Measured properties

compound	isomer shift (experimental) [mm/s]
AlVFe2 (Fm-3m, against α-iron, at room temperature, by Mössbauer spectroscopy, on a polycrystal, for Fe)	0.058